| Compound | Bandgap (eV) |
|---|---|
| Ti4MnBi2 | 0 |
| Mn(BiTe2)2 | 0.17 |
| MnS2 | 2.0 |
| BaMn2As2 | 0.86 |
| EuMn2P2 | 0.68 |
| Sm2Mn3Sb4S12 | 1.5 |